Measured properties

According to lab measurements, W (Im-3m, 300 K) has an elastic constant C44 of 161 GPa.
In the laboratory, BAs (F-43m, zinc blende, 300 K) shows an elastic constant C44 of 149 GPa.
In the laboratory, Si3N4 (P63) shows an elastic constant C44 of 108 GPa.
According to lab measurements, V3Ge (Pm-3n, 4.2 K) has an elastic constant C44 of 72 GPa.